Measured properties

According to lab measurements, LaFeO3 (Pnma, powder, 290 K) has a bulk modulus of 170 GPa. According to lab measurements, Mg3Al2(SiO4)3 (Ia-3d) has a bulk modulus of 169.3 GPa. According to lab measurements, Ir0.509Pt0.491 (Fm-3m, 295 K) has a bulk modulus of 321 GPa. In the laboratory, Fe0.95Mn0.045Mg0.005CO3 (R-3c) shows a bulk modulus of 117.7 GPa. According to lab measurements, Ca0.983Sr0.017CO3 (Pnma) has a bulk modulus of 68.9 GPa. According to lab measurements, Ti0.47V0.53 (Im-3m, 298 K) has a bulk modulus of 125.9 GPa. In the laboratory, Ni (Fm-3m) shows a bulk modulus of 190.3 GPa. According to lab measurements, InPO4 (Cmcm, powder) has a bulk modulus of 97 GPa. According to lab measurements, RbI (Fm-3m, 4.2 K) has a bulk modulus of 13.1 GPa. According to lab measurements, Al2O3 (R-3c, powder) has a bulk modulus of 239 GPa. In the laboratory, Ru (P63/mmc, 295 K) shows a bulk modulus of 314 GPa. In the laboratory, LiAlSi2O6 (C2/c) shows a bulk modulus of 147.7 GPa. In the laboratory, MgAl2O4 (Fd-3m, powder, normal spinel) shows a bulk modulus of 191 GPa. According to lab measurements, YbB2 (P6/mmm, powder, hexagonal AlB2 type, 300 K) has a bulk modulus of 182.2 GPa. In the laboratory, LuFe4Ge2 (P42/mnm, powder, ZrFe4Si2-type) shows a bulk modulus of 160 GPa. According to lab measurements, MnO (Fm-3m) has a bulk modulus of 154 GPa.